GdScS3
Gap: 2.1 eV

Gd3Ga3Al2O12
Gap: 5.96 eV

Ba2GdSbO6
Gap: 4.46 eV

Gd2O3
Gap: 5.3 eV

GdFeO3
Gap: 2.21 eV

Gd4O4Se3
Gap: 1.46 eV

GdAl3(BO3)4
Gap: 7.08 eV

Li2GeTeO6
Gap: 4.65 eV

AlGe2
Gap: 0 eV

CsBiGeS4
Gap: 2.28 eV